Band gap
- Gd₂TiZnO₆: 3.8 eV
- ZnTa₂O₆: 4.36 eV
- ZnGa₂Te₄: 1.35 eV
- Sr(ZnSb)₂: 0.27 eV
- Sr₂ZnSn₂OS₆: 3.52 eV
- ZnP₂ (P41212): 2.21 eV